BaFe4As12 is a metallic conductor, and has no gap.

Take the gap of Fe2SiSe4 to be 0.66 eV.

CeFe2Ge2 is metallic, so its gap is 0 eV.

With a gap of about 2.6 eV, YFeO3 is a semiconductor.

FeB is a metal (E_g = 0 eV).

What is the gap of LaFeSiH? It has none, as it is a metal.

CsFe2As2 is a metal (E_g = 0 eV).

HoFeO3 (E_g = 2.07 eV) is a semiconductor.

For FeSn, the gap is zero.

E_g(FePS) = 0.25 eV.